E_g(Ba2AsSbSe5) = 1.43 eV.

Consider Ba2As2S4.8Se0.2, which has a band gap of 1.92 eV.

For BaIn2O4, E_g = 2.8 eV.

For BaZnBi2, the band gap is zero.

UB12 has no band gap: it is a metal.

What is the band gap of Ru7B3? It has none, as it is a metal.

The band gap of NH4Be2BO3F2 is approximately 8.12 eV.

For Ni3B, the band gap is zero.

Ba2Pt9B6 is a metallic conductor, and has no band gap.

How wide is the band gap in YMoB4? It's about 0.28 eV.